Bismuth selenobromide (BiSeBr) has a forbidden gap of 1.5 eV. Cu6PS5Br has a forbidden gap of 2.2 eV.